The bandgap in CdSnSBr2 amounts to 2.72 eV.

The accepted value for the bandgap of Cs2SnI3.18Br2.82 is approximately 1.52 eV.

CsBiC4 is a metal ($E_g$ = 0 eV).

What is the bandgap of BiTaO4? It is 2.7 eV.